| Crystal | Eg (eV) |
|---|---|
| GdCo9Si4 | 0 |
| Cu3GdS3 | 1.62 |
| Gd2O3 | 5.3 |
| GdSF | 2.53 |
| GdAlO3 | 7.08 |
| Gd2SiO5 | 5.95 |
| GdTe | 0 |
| GdPdBi | 0.08 |
| Gd2S3 | 2.55 |
| GdRh3B | 0 |